| Compound | Eg (eV) |
|---|---|
| V8C7 | 0 |
| hexavanadium tridecaoxide (V6O13) | 0.12 |
| calcium pyrovanadate | 2.67 |
| NaV2O5 | 0.9 |
| iron(III) vanadate (FeVO4) | 2.1 |
| vanadium trialuminide (VAl3) | 0 |
| nickel orthovanadate (Ni3V2O8) | 2.29 |
| Mg3(VO4)2 | 3.85 |
| TbV2BiO8 | 2.62 |
| ScV0.5P0.5O4 | 3.46 |